Values from experiment

[measured] YF3 (Pnma, at the less abundant of two sites, by magic-angle-spinning NMR, for F): NMR shielding span = 145.3 ppm
[measured] Ca2SnO4 (Pbam, by ¹¹⁹Sn NMR, for Sn): NMR shielding span = 205 ppm
[measured] PbO (Pbcm, by solid-state NMR, for Pb): NMR shielding span = 3917 ppm
[measured] CaH4SO6 (C2/c, by solid-state NMR, on a powder, for Ca): NMR shielding span = 43 ppm